The conduction band of Cu2SiS3 lies 2.56 eV above its valence band.

How wide is the band gap in RbCuTeS3? It's approximately 1.95 eV.

The band gap of Co3In2S2 is 0 eV, as it is metallic.

Going from Cu0.8Ag0.2In5S8 to SiSn2S4, the band gap rises from 1.34 eV to 2.0 eV.

What is the band gap of YS? It has none, as it is a metal.

For CaGa2S4, the band gap is approximately 4.2 eV.

CuInS0.4Se1.6 has a band gap of approximately 0.99 eV.

Tl2Ge2S5 has a 2.6 eV band gap.

Rb2InP2S7 is characterized by a band gap of approximately 3.23 eV.